Measured properties

## Ca2Si (Pnma, film, optical absorption edge)
Measured results
band gap: 0.9 eV

## Ga0.78In0.22As0.20Sb0.80 (F-43m, zincblende, photoluminescence (FTIR), 6 K)
Measured results
band gap: 0.6 eV

## Sn0.98Cd0.02O2 (P42/mnm, film, Tauc plot)
Measured results
band gap: 3.7 eV

## TlInSe2 (I4/mcm, optical absorption edge, 300 K)
Measured results
band gap: 1.2 eV

## BaNbNO2 (Pm-3m)
Measured results
band gap: 1.7 eV

## CeNbO4 (C2/c, powder, monoclinic fergusonite, diffuse reflectance, 300 K)
Measured results
band gap: 3.2 eV

## Ba2ZnTeO6 (R-3m, 12-layer polytype, powder, UV-visible absorption)
Measured results
band gap: 3.5 eV

## Zn2Al0.005Ge0.995O4 (R-3, diffuse reflectance)
Measured results
band gap: 4.4 eV